Laboratory data

| composition | value [1], measured |
|---|---|
| Fe3Sn2 (R-3m, 295 K): Fractional coordinate z of Sn1, the tin at (0,0,z) that centres the kagome hexagons, in Fe3Sn2 under a hydrostatic pressure of 26 GPa at room temperature (hexagonal axes; down from 0.1034 at 1 GPa, so it moves away from the Fe plane, now at z = 0.1149) | 0.0884 |
| Ce2RhIn8 (P4/mmm, powder, tetragonal Ho2CoGa8 type, 295 K): B0' from Murnaghan fit | 3.85 |
| MgO (Fm-3m): Photoelastic coefficient p12: change of the inverse optical (electronic) permittivity along a cube axis per unit normal strain along a perpendicular cube axis, other strains zero, tension positive. Negative means tension raises the permittivity across the strain | -0.011 |
| TlInTe2 (I4/mcm, powder): Pressure derivative of the bulk modulus B0' = dB/dP (positive means stiffening on compression) from a third-order Birch-Murnaghan fit of cell volume against hydrostatic pressure, 1.1 to 33.5 GPa, room temperature (fitted with B0 = 19.4 GPa; uncertainty 0.29) | 7.3 |
| Ag (Fm-3m): Electrical resistance of silver compressed by a pressure of 2.93 GPa (volume ratio V/V0 = 0.97381; not biaxial strain), relative to that at zero pressure, R(P)/R(0); below 1 means compression lowers the resistance | 0.91 |
| Te2Pd (P-3m1, powder): Pressure derivative dB/dP of the bulk modulus of PdTe2 at room temperature, from a Birch-Murnaghan fit below 8 GPa in helium (zero-pressure modulus 59 GPa); positive means stiffening | 7 |
| Ar (Fm-3m): Pressure derivative of fcc argon's bulk modulus, dK/dP, referred to zero pressure and 0 K, from a Rydberg-Vinet plus Mie-Grüneisen-Debye fit to quasi-hydrostatic room-temperature compression data with K0 fixed at 2.65 GPa | 7.423 |
| TiN (Fm-3m): Pressure derivative of the isothermal bulk modulus, K0' = dK/dP at zero pressure (positive: stiffens under compression), from an equation of state fitted to X-ray volumes up to about 70 GPa and 2500 K, with K0 = 274(4) GPa; uncertainty 0.2 | 3.9 |
| Cr (Im-3m, powder, bcc, 300 K): K0', third-order Birch-Murnaghan fit | 4.74 |
| Sr2CrReO6 (Fm-3m, film): Tetragonal ratio c/a (out-of-plane over in-plane, 1 for cubic) at nearly zero (001) biaxial strain, in-plane a = 7.806 A; reference film of a strain series | 1.007 |
| SiO2 (P3121): Second (middle) principal g factor of the single unpaired electron of the singly positive oxygen vacancy (E'1 centre) in alpha-quartz; the spin sits in an sp3 orbital of one Si atom and its moment is g/2 Bohr magnetons | 2.0005 |
| Na (Im-3m, 298 K): Thermodynamic Grüneisen parameter (dimensionless, not the expansion coefficient) of bcc sodium at 298 K under a hydrostatic pressure of 5 kbar, down from 1.21 at zero pressure | 1.05 |
| C5H12O4 (I-4): Ratio of the linear compressibilities of the two principal axes (softer over stiffer) of tetragonal I-4 pentaerythritol at a pressure of 4 GPa, down from 8.1 at 1 atm | 2.6 |
| WSe2 (P63/mmc, monolayer, 300 K): ratio of strain-induced shifts of indirect (Q-K) to direct (K-K) exciton energy, from fit to PL | -0.32 |
| Mo (Im-3m, 300 K): Pressure derivative dK_T/dP of the isothermal bulk modulus of bcc Mo at room temperature and zero pressure (positive means stiffer under pressure), from a Vinet fit to compression data reaching up to 31 GPa with K_T = 260 GPa, uncertainty 0.05 | 4.21 |
| NaCl (Fm-3m, polycrystal, 295 K): Bridgman parameter g = -dln(thermal conductivity)/dln(volume) under pressure (positive where compression raises the conductivity), of the rock-salt phase, fitted up to about 30 GPa at room temperature | 5.5 |